Laboratory data

compound & method & electron mobility [cm²/(V s)] \\
\hline
Bi8Se7 (P-3m1, polycrystal, Hall, 300 K) & experiment & 33 \\
Si (Fd-3m, Hall, 295 K) & experiment & 1430 \\
CoSb3Te0.004 (Im-3, 4.9e+18 carriers per cm³, Hall, 295 K) & experiment & 109 \\
C10H8 (P21/c, along c, 300 K) & experiment & 0.58 \\
CuAgSe (Pmmn, polycrystal, 3.4e+18 carriers per cm³, Hall, 295 K) & experiment & 2180 \\